The gap is 1.95 eV for Ag0.5In0.5ZnS2, 1.1 eV for AgTlS2, 0.72 eV for AgTlSe2, 0.95 eV for Cs2AgTlBr6, 1.0 eV for Ag6HgSiSe6 and 0 eV for silver subfluoride (Ag2F).